Sr2InSbO6 is characterized by a band gap of 4.2 eV. NiO possesses a band gap of 3.85 eV.